What is the band gap of Cs₂HfCl₆? It is approximately 5.6 eV.

It takes 3.05 eV to lift an electron across the band gap of CeClO.

Cu(OH)Cl has a 2.4 eV band gap.

Ba₂B₅O₉Cl has a band gap of 6.56 eV.

With a band gap of 2.2 eV, Al₂Ag₂Bi₂S₃Cl₈ is a semiconductor.

It takes 4.17 eV to lift an electron across the band gap of CsAgCl₂.

Take the band gap of Nb₃Se₅Cl₇ to be 1.49 eV.

What is the band gap of CsPbBrCl₂? It is 2.88 eV.

Take the band gap of Ca₃Cu₂O₄Cl₂ to be approximately 1.4 eV.

The conduction band of NaBi₃O₄Cl₂ lies 3.04 eV above its valence band.